Measurements on C8H16Au2CoN8O8 (P-1, 293 K) yield a unit cell of 12.5 Å³ per atom.
Measurements on KUH3SO8 (P21/c) yield a unit cell of 12.3 Å³ per atom.
By experiment, one obtains for NdGdAl2O6 (Pnma, 295 K) a unit cell of c = 5.29 Å.
Measurements on Nb2Cd2O7 (Fd-3m) yield a unit cell of a = 10.37 Å, 12.7 Å³ per atom.
By experiment, one obtains for Sc0.9Fe0.1F3 (Pm-3m, cubic ReO3-type) a unit cell of a = 3.99 Å.
Measurements on C3H5N2OCl (P21/c, 173 K) yield a unit cell of a = 4.27 Å, b = 10.75 Å.
Measurements on Mn2BO4 (P21/c, 296 K) yield a unit cell of a = 3.25 Å.
Measurements on AlBH5C5NCl6 (P3c1, 100 K) yield a unit cell of a = 12.71 Å, c = 13.72 Å, 16.8 Å³ per atom.
By experiment, one obtains for Nd0.8Sr0.2NiO2 (P4/mmm, powder, infinite-layer tetragonal, 300 K) a unit cell of c = 3.34 Å.
Measurements on C10H12Na2NiO16 (P-1, 295 K) yield a unit cell of 10.3 Å³ per atom.
Measurements on Pd16S7 (I-43m) yield a unit cell of a = 8.93 Å, 15.5 Å³ per atom.
Measurements on HfI3 (P63/mcm, powder) yield a unit cell of a = 7.22 Å, c = 6.59 Å.